Table 8. Bandgap of some solids
Material	$E_g$ (eV)
MgSrSnSe4	1.8
SnTe(PbSe)4	0.14
silver gallium diselenide (AgGaSe2)	1.8
AgInSnSe4	0.94